What is the band gap of Cu2CdSiS4? It is about 2.45 eV. Bi2Te2S's band gap is approximately 0.22 eV.